Pr3IrO7 is a semiconductor with a gap of 0.5 eV. CaIrSi3 is a metal, with no gap. SrIr2 is a metallic conductor, and has no gap. GeHfIr is a metal ($E_g$ = 0 eV). UIr2 has a gap of 0 eV. It is a metal. The conduction band of Ir3Si5 lies 1.2 eV above its valence band. Ti4Ir2O has a gap of 0 eV. It is a metal. The gap of IrZn2 is 0 eV, as it is metallic. LiGa2Ir is a metallic conductor, and has no gap. What is the gap of IrSb2? It is approximately 0.98 eV.